CdAg₂(PS₃)₂ is a semiconductor with a bandgap of about 2.49 eV. The bandgap in RbCuTeS₃ amounts to 1.95 eV. Bi2Te1.6S1.4 ($E_g$ = 0.2 eV) is a narrow-gap material. Co₉S₈ has a bandgap of 0 eV. It is a metal.